Another example is CsGdZnS3, with a band gap of about 3.7 eV. Zinc carbodiimide (ZnCN2) is characterized by a band gap of 4.32 eV. With a band gap of approximately 2.26 eV, zinc telluride is a semiconductor. The accepted value for the band gap of Ba2ZnS3 is around 3.18 eV. Cu2.09Zn1.06Ge0.95Se4 is characterized by a band gap of around 1.31 eV. Take the band gap of Zn2Te3O8 to be 3.75 eV.